Some typical values of the band gap are 0.25 eV for Tl2SnTe5, 0 eV for titanium ditelluride, 2.31 eV for lanthanum copper oxytelluride, 3.75 eV for Zn2Te3O8, 0.6 eV for SiSbTe3, 3.5 eV for magnesium telluride, 3.49 eV for BiGaTeO6, 1.34 eV for LiCu3TiTe4, 2.45 eV for Cs2Cd3Te4 and 1.84 eV for LiGa0.55In0.45Te2.